Measured properties

Experiments find that Ba3Ge4 (P42/mnm) has a unit cell of a = 8.621 Å, c = 12.031 Å, 31.93 Å³ per atom.
Experiments find that NaClO4 (Cmcm) has a unit cell of a = 7.08 Å, b = 6.48 Å, c = 7.06 Å, 13.50 Å³ per atom.
Experiments find that Sr2Sn (Pnma) has a unit cell of a = 8.402 Å, b = 5.378 Å, c = 10.078 Å.
Experiment gives V0.985Zn0.015O2 (C2/m, doped, monoclinic VO2(B)) a unit cell of a = 12.104 Å, b = 3.697 Å, c = 6.452 Å.